For rubidium hexachlorotellurate (Rb₂TeCl₆), the forbidden gap is about 2.38 eV. The forbidden gap in rubidium hexaiodotellurate(IV) amounts to about 1.43 eV. What is the forbidden gap of RbZn₂BO₃Cl₂? It is about 6.26 eV. How wide is the forbidden gap in Rb₇Sb₃Cl₁₆? It's around 3.27 eV. Rb₂Hg₆S₇ is a semiconductor. Its forbidden gap is approximately 1.55 eV. It takes 8.29 eV to lift an electron across the forbidden gap of rubidium chloride.